formula & method & ordered moment [μB] \\
\hline
MnPt3 (Pm-3m, for Mn) & experiment & 3.6 \\